| formula | value [at.% Ag], measured |
|---|---|
| MgCu2 (Fd-3m): Ag solubility limit in cubic MgCu2 on its Mg-rich side at 400 °C: Ag content, as a share of all atoms, of the MgCu2 phase in equilibrium with Mg2Cu and MgAg. The phase has 33.00 at.% Mg and 65.29 at.% Cu, so by composition Ag mainly takes the place of Cu. Standard deviation within 1 at.% | 1.71 |
| AlNi (Pm-3m, polycrystal): Approximate solubility of Ag in B2 NiAl: the Ag content (at.% of all atoms) that EDS finds at room temperature in the NiAl phase of ingots with 0.5 and 1 at.% Ag overall, annealed at 1473 K and furnace cooled. The rest of the Ag separates as an Ag-rich phase. The sublattice that Ag occupies was not determined | 0.3 |
| MgCu2 (Fd-3m): Ag solubility limit in cubic MgCu2 on its Mg-rich side at 350 °C: Ag content, as a share of all atoms, of the MgCu2 phase in equilibrium with Mg2Cu and MgAg. The phase has 33.93 at.% Mg and 65.10 at.% Cu, so by composition Ag takes the place of Cu. Standard deviation within 1 at.% | 0.97 |